In0.4Ga1.6HgSe4 is characterized by a band gap of 1.99 eV.

The band gap of MnHg is 0 eV, as it is metallic.

With a band gap of about 3.0 eV, CsHgBr3 is a semiconductor.

HgSb4S8 is a semiconductor with a band gap of 1.68 eV.

For Hg2TeBr3, the band gap is approximately 2.03 eV.

Hg4Na has a band gap of 0 eV. It is a metal.

Hg2Cl2 is a wide-gap material. Its band gap is 3.5 eV.

Ag2HgSnS4 is characterized by a band gap of approximately 1.38 eV.

The conduction band of Cs2HgSn3Se8 lies about 1.96 eV above its valence band.

The band gap in Hg2GeSe4 amounts to around 1.17 eV.